NbCl5 is a semiconductor. Its band gap is about 2.7 eV. The band gap of Nb5OPt3 is 0 eV, as it is metallic.